CrSbSe3 and Cu2Se have gaps of 0.7 and 1.2 eV, respectively.